The band gap of PrMo6Se8 is 0 eV, as it is metallic. It takes 1.56 eV to lift an electron across the band gap of PrLuSe3. What is the band gap of Pm? It has none, as it is a metal. Consider GdPdBi, which has a band gap of 0.08 eV. What is the band gap of YbPd2Sn? It has none, as it is a metal. Take the band gap of BaPd(IO3)4 to be about 1.97 eV. For palladium disulfide, E_g = 0.7 eV. Palladium has a band gap of 0 eV. It is a metal. BiPd2 is metallic, so its band gap is 0 eV. Take the band gap of PdPAs to be 0.45 eV.